Values from experiment

| formula | unit cell, lab-measured |
|---|---|
| NbSe2 (P-6m2, 4-layer polytype, powder) | a = 3.44 Å, c = 25.24 Å |
| BaFe2P2O7F2 (Pmmn) | a = 6.878 Å, b = 11.847 Å, c = 4.588 Å, 13.35 Å³ per atom |